Researchers measured GdFe4Cu3O12 (Im-3, 100 K) and found that its unit cell is a = 7.37 Å, 10.0 Å³ per atom. When MnSi (P213) is measured, the unit cell is a = 4.56 Å, 11.8 Å³ per atom.